Band gap
- CuB2O4: 4.0 eV
- Mn2B: 0 eV
- RbZn2BO3Cl2: 6.26 eV
- Bi4B2O9: 3.02 eV
- Bi(BO2)3: 4.55 eV
- CeIr2B2: 0 eV
- KSr4B3O9: 3.91 eV
- KBe2BO3F2: 8.43 eV
- CaB6: 1.0 eV
- B (β-rhombohedral): 1.56 eV